Values from experiment

## ZrB2 (P6/mmm, polycrystal): Upper bound on the solubility of V on the Zr site of arc-melted ZrB2, as x in Zr1-xVxB2: the limit lies below this value, where c stops contracting and a second phase appears (x = 0.04 is single phase)
Measured results
value: 0.05 mole fraction x